CuNb2O6
Forbidden gap: 1.9 eV

GaInO3
Forbidden gap: 3.3 eV

LiCoPO4
Forbidden gap: 4.6 eV

ZnRh2O4
Forbidden gap: 2.2 eV

LiBiO3
Forbidden gap: 1.63 eV

Ag2Ta4O11
Forbidden gap: 3.9 eV

Sb4Cl2O5
Forbidden gap: 3.4 eV

ZnSnO3
Forbidden gap: 3.5 eV

CaFe2O4
Forbidden gap: 1.9 eV

Sr2ScO3CuSe
Forbidden gap: 2.95 eV